For Ba5In4Te4S7, the gap is 2.13 eV. BaPt4Ge12 is a metal, with no gap.